composition & method & value [MJ/m3] \\
\hline
Fe (Im-3m, film, 4.3 nm): Magnetoelastic coupling coefficient B2 of a 30-monolayer bcc Fe(001) film on GaAs(001), uncertainty 1.4 MJ/m3: slope of the magnetic anisotropy energy density with engineering shear strain, in f = B2(a1 a2 e6 + a1 a3 e5 + a2 a3 e4), measured for in-plane shear by switching the magnetization between [110] and [1-10]. In a cubic crystal, positive means that tensile strain along [111] makes [111] a harder magnetic axis & experiment & 8.4 \\